Table 4. Bandgap of some solids
Material	$E_g$ (eV)
Zn4In2S7	2.79
zinc carbodiimide	4.32
Zn2NCl	3.21
EuZn2Sb2	0.45